For ThPt₂B₂C, the band gap is zero. ThAsSe has no band gap: it is a metal. Th₂C₃ has a band gap of 0 eV. It is a metal. PdTh₂ has a band gap of 0 eV. It is a metal. Th is metallic, so its band gap is 0 eV. ThAl₃ has a band gap of 0 eV. It is a metal. ThTeO has a 1.45 eV band gap. With a band gap of approximately 1.65 eV, ThSeO is a semiconductor. The band gap of Ir₅Th is 0 eV, as it is metallic. Fe₃Th₇ is a metal, with no band gap.